It takes approximately 4.7 eV to lift an electron across the band gap of Ca2GdSbO6. Ca2GeGa2S6O exhibits a band gap of approximately 3.15 eV. CaAu5 is a metallic conductor, and has no band gap. CaAuIn2 is a metal (E_g = 0 eV). The band gap is 8.3 eV in Ca2P2O7, against 2.82 eV in Ca4Bi6O13.